Table 1. Band gap of some solids
Material	E_g (eV)
PdAuScAl	0
LaPd2B2C	0
strontium tetraborate	10.33
B6Si	0.5
holmium hexaboride (HoB6)	0
B12Y	0